Table 6. Band gap of some solids
Material	Eg (eV)
Rb3Sb	1.0
ZnSnSb2	0.4
NaSbSe2	1.3
Ca2Sb2O2S3	2.36
Cs3(Sb0.43Bi0.57)2Br9	2.11
RuSb	0